Eg(CsPbBr2.1Cl0.9) = 2.47 eV.

The conduction band of ThNCl lies approximately 3.79 eV above its valence band.

Nb3Se5Cl7 possesses a band gap of about 1.49 eV.

Cu6PS5Cl has a 2.22 eV band gap.